Band gap
- Li2La2Ti3O10: 3.64 eV
- barium pyrovanadate (Ba2V2O7): 3.09 eV
- Ta0.5Hf0.5N0.5O1.5: 2.27 eV
- chromium(III) oxide chloride (CrOCl): 2.8 eV
- Tb4Ti(SeO)4: 0.33 eV
- zinc antimonate: 3.38 eV